The valence and conduction bands of Ga2Se0.6Te2.4 are separated by 1.2 eV.

For Nb₂Se₃, the band gap is zero.

CuAl0.5Ga0.5Se2 exhibits a band gap of about 2.21 eV.

Take the band gap of Gd1.05Sc0.95Se3 to be 1.2 eV.

The band gap of Na₄SnSe₄ is 2.17 eV.

Ba2As1.25Bi0.75Se5 is a semiconductor. Its band gap is about 1.37 eV.